C₅H₆ClN₃O₂ has a 2.87 eV gap. Th₂C₃ is a metal, with no gap. C₂RhU₂ is metallic, so its gap is 0 eV. Cr₂₃C₆ has a gap of 0 eV. It is a metal.